Measured properties

compound	value (measured) [A]
WO3 (P21/c, 1100 K): Lattice constant c (two octahedra high) of the tetragonal P4/ncc phase of WO3 at 1100 K	7.8626
PtO2 (P42/mnm, value, setting): Lattice constant a of PtO2 in the orthorhombic CaCl2-type phase (beta-PtO2, Pnnm), the distorted form of rutile: the shorter of the two axes that are equal in rutile (absolute value, setting a < b)	4.484
BN (P-6m2, film): Interlayer (0002) spacing of a hexagonal BN film doped with 1.21% sulfur, smaller than the 3.37 A of a less well crystallised undoped film grown under the same conditions	3.33
GaAs (F-43m, film): Average Ga-Bi nearest-neighbour bond length in dilute GaAs1-xBix where the Bi atoms on As sites tend to form pairs	2.621
YGaO3 (P63cm, 100 K): Apical (Ga,Mn)-O2 bond length, averaged over Ga and Mn, with half of the Ga replaced by Mn (YGa0.5Mn0.5O3) at 100 K; the Ga-O2 bond quoted for pure YGaO3 at 293 K is 1.8416 A	1.903
GeTe (Fm-3m, 293 K): Lattice constant a of the Pnma phase (GeTe-III, beta-GeSe type, 4 formula units per cell) that forms from rocksalt GeTe under pressure, measured at 18.8 GPa	7.369
InN (P63mc, film): Mean Ga-In second-neighbour distance, seen from Ga, with 22.2% of the In in InN replaced by Ga (uncertainty 0.03 A; In-In is 3.52 A in pure InN)	3.42
TiN (Fm-3m, film): (200) lattice plane spacing d200 (half the cubic lattice constant) of N-deficient TiN with 2.4 at.% B (of all atoms) on N sites; the spacing itself, up from 2.129 Å in B-free TiN0.87	2.142
InP (F-43m): Ga-P nearest-neighbour bond length in In0.50Ga0.50P (50% of the In replaced by Ga); the same study finds 2.342 A in pure GaP and 2.531 A for In-P in pure InP	2.361
CaO (Fm-3m, powder, 295 K): Cd-O nearest-neighbour bond length in rock-salt CaO with 40% of the Ca replaced by Cd, at room temperature	2.368
InTe (I4/mcm, powder, 80 K): Mean distance from Se on a Te site to its second shell, the four eightfold-coordinated In+ ions, with 30% of the Te in InTe replaced by Se (uncertainty 0.053 A; a strongly disordered shell)	3.528
ZnS (F-43m, film): Se-Zn nearest-neighbour bond length (±0.01 Å) with 32% of the S in ZnS replaced by Se, against 2.45 Å in pure ZnSe	2.43
SrTiO3 (Pm-3m, polycrystal): Mn-O bond length around Mn4+ on the Ti site, with 2% of Ti replaced by Mn (the host's Ti-O bond is 1.953 A)	1.902
InTe (I4/mcm, powder, 80 K): Bond length from Se to its two nearest (tetrahedral-site) In atoms in InTe0.9Se0.1, with 10% of Te replaced by Se, at 80 K; the In-Te bond in pure InTe is 2.821 A	2.608
AlNi (Pm-3m, polycrystal, 295 K): Ti–Ni nearest-neighbour distance (±0.01 Å, about 8 neighbours) around Ti in B2 NiAl with 8.91 at.% Ti (Al47.46Ni43.63Ti8.91). Ti was found on the Al sublattice, not the Ni one, even in this Ni-poor alloy; the Ni–Al distance in undoped NiAl is 2.44 Å in the same study	2.52
MnTe (P63/mmc, film, 50 nm, 300 K): Out-of-plane lattice constant c of NiAs-type MnTe at 300 K under about +0.63% biaxial tensile strain in (0001) (a = 4.174 A against 4.1479 A in bulk; positive is tensile). c is about 0.44% below the bulk 6.7118 A, and c/a falls from 1.618 to 1.600	6.682